Magnesium titanate's band gap is approximately 3.7 eV. The band gap of CsGeB3O7 is around 5.76 eV. The valence and conduction bands of CuAl0.75Ga0.25O2 are separated by 3.17 eV. Take the band gap of Si6O3H6 to be around 2.6 eV.